Nickel aluminum oxide has a bandgap of 3.34 eV.

The conduction band of Ag₂Mo₃Te₃O₁₆ lies approximately 2.85 eV above its valence band.

NaH₃(SeO₃)₂ possesses a bandgap of 4.95 eV.

The valence and conduction bands of C₄H₄N₆O₅ are separated by about 2.45 eV.

Nb₅OPt₃ has no bandgap: it is a metal.

Bi₂Fe₄O₉'s bandgap is about 2.1 eV.